RbSmGeSe4
Forbidden gap: 2.2 eV

SmTe
Forbidden gap: 0.63 eV

Sm2O3
Forbidden gap: 5.0 eV

SmSF
Forbidden gap: 2.53 eV